mercuric chloride (HgCl2)
Band gap: 4.4 eV

chlorate of potash
Band gap: 8.0 eV

Cs2SnCl5.6Br0.4
Band gap: 3.87 eV

Pb2TiOF(SeO3)2Cl
Band gap: 3.34 eV

La3WO6Cl3
Band gap: 3.84 eV

Cs3Bi2Br4.48Cl4.52
Band gap: 2.78 eV